The band-gap energy is 3.02 eV for ZnGa2GeN4, 1.8 eV for Bi2O2NCN, 5.96 eV for BN (hexagonal), 1.6 eV for Sr(ZnN)2, 3.2 eV for CoC2(SN)2, 4.56 eV for Y4AlSiNO8, 2.73 eV for C22H22N2O2S2, 0.89 eV for Sr3.00N0.97O0.050Bi1.060, 1.5 eV for Ca6As1.01Sb0.99N2 and 2.1 eV for YTaN2O.